Experimental results

- C3H2OCl (P21/c, 296 K): unit cell (experimental) 12.42 Å³ per atom
- Sm2O2Se (P-3m1, 100 K): unit cell (experimental) a = 3.922 Å
- CaH10C3N2Cl2O4 (P-1, 293 K): unit cell (experimental) 11.55 Å³ per atom
- Bi6Cl7 (Pnnm): unit cell (experimental) a = 15.04 Å, b = 23.057 Å, c = 8.761 Å, 29.21 Å³ per atom
- TbAgSn2 (Pm-3m): unit cell (experimental) a = 4.55 Å
- NbAs (I41md, powder, tetragonal NbAs-type, 300 K): unit cell (experimental) a = 3.452 Å, c = 11.673 Å
- Ba2CeIrO6 (Fm-3m, powder, 4 K): unit cell (experimental) a = 8.413 Å
- Ti1.92V0.08O3 (R-3c): unit cell (experimental) a = 5.125 Å, c = 13.734 Å
- Ce2Pt2Cd (P4/mbm): unit cell (experimental) a = 7.799 Å, c = 3.9 Å
- TbRh6Si4 (P-6m2, powder): unit cell (experimental) a = 6.965 Å, c = 3.758 Å
- LaTa3O9 (Pnma): unit cell (experimental) a = 6.543 Å, b = 7.649 Å, c = 12.583 Å, 12.11 Å³ per atom
- Ce3SnN0.91O0.08 (Pm-3m): unit cell (experimental) a = 5.011 Å